How wide is the band gap in HgI2 (tetragonal)? It's 2.13 eV.

I possesses a band gap of 1.3 eV.

It takes around 1.29 eV to lift an electron across the band gap of Cs2SnI5.28Br0.72.

What is the band gap of CrI3? It is 1.2 eV.